| Compound | $E_g$ (eV) |
|---|---|
| UAuCu4 | 0 |
| Ba2ThCu2S5 | 1.86 |
| RbCuZrSe3 | 0.95 |
| copper aluminum selenide (CuAlSe2) | 2.67 |
| copper manganese tin sulfide | 1.59 |
| CuBi(PSe3)2 | 1.2 |
| Cu3TiO4 | 2.15 |
| NbCu3Se4 | 2.14 |
| CuBiS2 | 1.65 |
| CZGSe (Cu2ZnGeSe4) | 1.63 |